Another example is Cs3Bi2Br6.75Cl2.25, with a band gap of 2.67 eV.

Cs2NaLa0.995Ce0.005Br6 is an insulator with a band gap of 5.95 eV.